K2Au2SnS4's band gap is 2.78 eV.

K2Cr3As3 is a metal ($E_g$ = 0 eV).

K2La2Ti3O10 is a wide-gap material with a band gap of 3.6 eV.

The band gap of potassium hexabromotellurate (K2TeBr6) (2.17 eV) is narrower than that of K3Cu3Th2S7 (2.49 eV).

With a band gap of 0.5 eV, K2V3O8 is a semiconductor.